Table 2. Band gap of some solids
Material	E_g (eV)
trimanganese tellurate	2.6
Eu₂ZnGe₂S₆O	2.35